Measured properties

## NiBr2 (R-3m, by magnetic susceptibility, on a single crystal)
Experimental results
Néel temperature: 45 K